Laboratory data

- Fe3Pt (Pm-3m, L12 cubic, 300 K): unit cell (measured) a = 3.75 Å
- KSbWO6 (Fd-3m): unit cell (measured) a = 10.24 Å
- La3SbO3 (C2/m, 293 K): unit cell (measured) 22.0 Å³ per atom
- Fe3B7ClO13 (R3c): unit cell (measured) a = 8.62 Å, c = 21.05 Å, 9.4 Å³ per atom
- LiH5C3O2 (P21/c, 160 K): unit cell (measured) 9.4 Å³ per atom
- Mo5P1.1B1.9 (I4/mcm, tetragonal Cr5B3 type, 300 K): unit cell (measured) a = 5.98 Å, c = 11.08 Å
- AgC2O4N7H2 (P212121, 173 K): unit cell (measured) a = 5.58 Å, b = 8.53 Å, c = 15.4 Å, 11.5 Å³ per atom
- Fe0.7Ni0.3 (Im-3m): unit cell (measured) a = 2.86 Å
- CaCuO2 (P4/mmm, powder): unit cell (measured) a = 3.85 Å, c = 3.18 Å
- NbFeGe (Ima2): unit cell (measured) a = 7.2 Å, b = 11.19 Å, c = 6.49 Å
- Cs2VP2O8 (Pnma): unit cell (measured) a = 13.28 Å, b = 7.25 Å, c = 9.52 Å, 17.6 Å³ per atom
- C (P63/mmc, monolayer, graphene): unit cell (measured) a = 2.43 Å
- TaTl3S4 (I-43m): unit cell (measured) a = 7.67 Å, 28.2 Å³ per atom
- C5H3FN2 (P-1, 293 K): unit cell (measured) 10.8 Å³ per atom
- GaFe2Co (Fm-3m): unit cell (measured) a = 5.77 Å, 12.0 Å³ per atom
- BaP2O6 (P212121, 293 K): unit cell (measured) a = 4.5 Å, b = 8.34 Å, c = 13.39 Å, 13.9 Å³ per atom
- C6H3O2NCl2 (C2/c, 293 K): unit cell (measured) 13.7 Å³ per atom
- Eu2O2S (P-3m1, powder): unit cell (measured) c = 6.69 Å
- Ge0.826Si0.174O2 (P3221, 295 K): unit cell (measured) a = 4.97 Å, c = 5.59 Å
- Mg3Al2Si3O12 (Ia-3d, 293 K): unit cell (measured) a = 11.45 Å, 9.4 Å³ per atom
- NaSb5O8 (P-1): unit cell (measured) 16.7 Å³ per atom
- PbTe (Fm-3m): unit cell (measured) a = 6.45 Å
- BaAu0.40Tl1.60 (Imma): unit cell (measured) a = 5.14 Å, b = 8.32 Å, c = 8.81 Å
- ZnO (Fm-3m, powder, 10 K): unit cell (measured) a = 4.27 Å